Ba₂AlSbS₅
Bandgap: 2.57 eV

BaHf0.057Zr0.943S3
Bandgap: 1.87 eV

beryllium selenide
Bandgap: 4.2 eV

ReBe₂₂
Bandgap: 0 eV